CeNi9Si4 is a metallic conductor, and has no energy gap. Take the energy gap of CeScO3 to be 2.91 eV. CePtIn is a metal (E_g = 0 eV). CeCoSi3 is a metal, with no energy gap.